Experimental results

Experiment gives SrGa0.8Al0.2Ge (P6/mmm, McMillan) an electron–phonon coupling constant of 0.54.
Experiments find that WB4.2 (P63/mmc, hexagonal, W-deficient diboride-derived with B3 triangles, McMillan) has an electron–phonon coupling constant of 0.43.
Experiment gives Ti4Co2O (Fd-3m, eta-carbide (filled Ti2Ni type), McMillan) an electron–phonon coupling constant of 0.51.
Experiment gives Re0.1Mo0.9 (Im-3m, McMillan) an electron–phonon coupling constant of 0.51.
Experiments find that V3AsN (Cmcm, polycrystal, McMillan) has an electron–phonon coupling constant of 0.54.
Experiment gives LaRhP (I41md, McMillan) an electron–phonon coupling constant of 0.52.
Experiment gives NbB2 (P6/mmm, polycrystal, McMillan) an electron–phonon coupling constant of 0.36.
Experiment gives Ti3Ir (Pm-3n, polycrystal, McMillan) an electron–phonon coupling constant of 0.65.
Experiments find that TaSe1.65Te0.35 (R3m, 3-layer polytype, McMillan) has an electron–phonon coupling constant of 0.64.
Experiments find that Nb3Mo (Im-3m, McMillan) has an electron–phonon coupling constant of 0.573.
Experiments find that Mo0.6Re0.4 (Im-3m, McMillan) has an electron–phonon coupling constant of 0.862.
Experiment gives La(GaRh)2 (P4/nmm, polycrystal, McMillan) an electron–phonon coupling constant of 0.641.
Experiment gives IrGe (Pnma, polycrystal, McMillan) an electron–phonon coupling constant of 0.78.
Experiment gives Ta0.5V0.5 (Im-3m, McMillan) an electron–phonon coupling constant of 0.558.
Experiments find that SrSnP (P4/nmm, tetragonal CaGaN type, McMillan) has an electron–phonon coupling constant of 0.55.
Experiments find that Mo5Si2P (I4/mcm, tetragonal W5Si3 type, McMillan) has an electron–phonon coupling constant of 0.69.
Experiment gives YPd2Sn (Fm-3m, polycrystal, McMillan) an electron–phonon coupling constant of 0.7.
Experiment gives La3Pd4Ge4 (Immm, polycrystal, McMillan) an electron–phonon coupling constant of 0.48.
Experiments find that Zr4Rh2O (Fd-3m, ceramic, cubic eta-carbide type, McMillan) has an electron–phonon coupling constant of 0.61.
Experiments find that HfRhGe (P-62m, McMillan) has an electron–phonon coupling constant of 0.49.
Experiments find that LuB2Os3 (P6/mmm, polycrystal, McMillan) has an electron–phonon coupling constant of 0.61.
Experiment gives YB6 (Pm-3m, hexaboride, tunnelling) an electron–phonon coupling constant of 0.9.
Experiment gives Re0.5W0.5C (Fm-3m, rocksalt, McMillan) an electron–phonon coupling constant of 0.571.
Experiments find that Ta (Im-3m, McMillan) has an electron–phonon coupling constant of 0.67.
Experiments find that NbSeTe (P-3m1, McMillan) has an electron–phonon coupling constant of 0.55.
Experiments find that SnAs (Fm-3m, McMillan) has an electron–phonon coupling constant of 0.62.
Experiment gives Zr2Ir (I4/mcm, tetragonal CuAl2 type, McMillan) an electron–phonon coupling constant of 0.83.
Experiment gives NbV (Im-3m, McMillan) an electron–phonon coupling constant of 0.611.
Experiment gives ThIr2 (Fd-3m, McMillan) an electron–phonon coupling constant of 0.72.
Experiment gives Y(BRh)4 (P42/nmc, McMillan) an electron–phonon coupling constant of 0.69.
Experiment gives Au0.35Pd0.65Te2 (P-3m1, McMillan) an electron–phonon coupling constant of 0.66.
Experiments find that Ba0.5Sr0.5Pb3 (P63/mmc, McMillan) has an electron–phonon coupling constant of 0.69.